formula, source, Debye temperature [K]
"La3ZrSb5 (P63/mcm, calorimetric)", experimental, 233